| Crystal | Energy gap (eV) |
|---|---|
| GaNb₄Se₈ | 0.12 |
| Nb₃Au | 0 |
| KCa₂Nb₃O₁₀ | 3.5 |
| BaNb₂O₆ | 3.77 |